formula	value (lab-measured) [A/GPa]
CuWO4 (P-1): Pressure slope of the mean equatorial (short) Cu-O bond length in triclinic CuWO4, below the transition near 10 GPa; negative means the bonds shorten under compression	-0.002